Table 6. Band gap of some solids
Material	Eg (eV)
PbIn6Te10	1.08
PbSe0.5Te0.5	0.3